The valence and conduction bands of Mg(ScS2)2 are separated by approximately 3.0 eV. Cu2MgSn3S8 is known to have a band gap of 1.65 eV. Dimagnesium silicide (Mg2Si) is a semiconductor with a band gap of 0.78 eV. It takes around 2.45 eV to lift an electron across the band gap of CaMgZnN2.